{"formula": "CoS2 (Pa-3): Approximate Se content x in CoS2-xSex (Se atoms per formula unit; 0.20 is 10% of the S replaced) up to which ferromagnetism survives at 0 K; beyond it the moment and Curie temperature fall rapidly", "source": "experimental", "value [Se atoms per formula unit]": 0.2}